Li2Pt3B has a band gap of 0 eV. It is a metal.

Li0.5Ag0.5GaSe2 and lithium tungstate have band gaps of 2.2 and 4.1 eV, respectively.

Li2TeS3 has a 1.95 eV band gap.

Cs2LiVO4 is known to have a band gap of approximately 3.7 eV.

Rb2LiVO4 is known to have a band gap of 3.8 eV.